| Compound | Bandgap (eV) |
|---|---|
| Pb₁₄As₆S₂₃ | 1.38 |
| La(OH)SO₄ | 5.18 |